{"formula": "Al2Fe3Si3O12 (Ia-3d)", "source": "experimental", "unit cell": "a = 11.5 Å, 9.5 Å³ per atom"}
{"formula": "BaY2CuO5 (Pnma)", "source": "experimental", "unit cell": "a = 12.18 Å, b = 5.66 Å, c = 7.13 Å, 13.7 Å³ per atom"}
{"formula": "MgNi3C0.907 (Pm-3m, 295 K)", "source": "experimental", "unit cell": "a = 3.8 Å"}
{"formula": "ZnP4H32C4N2O20 (P-1, 173 K)", "source": "experimental", "unit cell": "8.7 Å³ per atom"}
{"formula": "Li2Mn3FeO8 (Fd-3m, 295 K)", "source": "experimental", "unit cell": "a = 8.25 Å"}
{"formula": "MnPS3 (C2/m, powder)", "source": "experimental", "unit cell": "a = 6.08 Å, b = 10.53 Å, c = 6.8 Å"}
{"formula": "Na3PS4 (P-421c, powder, tetragonal)", "source": "experimental", "unit cell": "a = 6.96 Å, c = 7.09 Å"}
{"formula": "Rb2TeW3O12 (P31c)", "source": "experimental", "unit cell": "a = 7.3 Å, c = 12.06 Å, 15.5 Å³ per atom"}
{"formula": "Sr2Pb (Pnma)", "source": "experimental", "unit cell": "a = 8.45 Å, b = 5.39 Å, c = 10.14 Å, 38.5 Å³ per atom"}
{"formula": "LiMn2O4 (Fd-3m)", "source": "experimental", "unit cell": "a = 8.25 Å, 10.0 Å³ per atom"}
{"formula": "Cs3AlTe3 (P21/c, 293 K)", "source": "experimental", "unit cell": "45.0 Å³ per atom"}
{"formula": "V2Pb2O7 (P21/c)", "source": "experimental", "unit cell": "14.9 Å³ per atom"}
{"formula": "ZrNi2Ga (Fm-3m, powder, cubic L2_1 Heusler)", "source": "experimental", "unit cell": "a = 6.1 Å"}
{"formula": "K2Cu3P4O12F4 (P21/c, 120 K)", "source": "experimental", "unit cell": "12.7 Å³ per atom"}
{"formula": "C3H4ON2 (P21/c, 100 K)", "source": "experimental", "unit cell": "9.5 Å³ per atom"}
{"formula": "TbHO2 (P21/m)", "source": "experimental", "unit cell": "a = 6.04 Å, b = 3.69 Å, c = 4.33 Å"}
{"formula": "La3Al (Pm-3m, 40 K)", "source": "experimental", "unit cell": "a = 5.05 Å"}
{"formula": "BiTaO4 (P-1, powder)", "source": "experimental", "unit cell": "b = 7.66 Å"}
{"formula": "H8C5N2O (P21/c, 298 K)", "source": "experimental", "unit cell": "9.7 Å³ per atom"}
{"formula": "CaCrO3 (Pnma, powder)", "source": "experimental", "unit cell": "c = 5.29 Å"}
{"formula": "MgGaMo4O7 (Imma)", "source": "experimental", "unit cell": "a = 5.71 Å, b = 6.02 Å, c = 16.61 Å, 11.0 Å³ per atom"}
{"formula": "YTaO4 (P2/c)", "source": "experimental", "unit cell": "12.2 Å³ per atom"}
{"formula": "EuGeAu (Imm2)", "source": "experimental", "unit cell": "a = 4.6 Å, b = 7.37 Å, c = 7.88 Å, 22.3 Å³ per atom"}
{"formula": "Rb2PdC2 (P-3m1)", "source": "experimental", "unit cell": "a = 5.36 Å, c = 5.29 Å, 26.3 Å³ per atom"}
{"formula": "ScPdSn (P-62c)", "source": "experimental", "unit cell": "a = 7.47 Å"}
{"formula": "CdH12C5NCl3 (P21/c, 230 K)", "source": "experimental", "unit cell": "11.1 Å³ per atom"}
{"formula": "TiNBr (Pmmn)", "source": "experimental", "unit cell": "a = 3.93 Å, b = 3.35 Å, c = 8.33 Å"}
{"formula": "NdMn4.5Fe1.5Ge6 (P6/mmm, 300 K)", "source": "experimental", "unit cell": "a = 5.21 Å"}
{"formula": "Nb0.8Ti0.2Se2 (P-3m1)", "source": "experimental", "unit cell": "a = 3.49 Å, c = 6.17 Å"}
{"formula": "GaNb4Se8 (P213, chiral charge-ordered cubic, intermediate-temperature, 40 K)", "source": "experimental", "unit cell": "a = 10.41 Å"}
{"formula": "BaSm2CoO5 (Immm)", "source": "experimental", "unit cell": "a = 3.79 Å, b = 5.9 Å, c = 11.7 Å, 14.5 Å³ per atom"}
{"formula": "V2P2H6PbO14 (Cc)", "source": "experimental", "unit cell": "10.3 Å³ per atom"}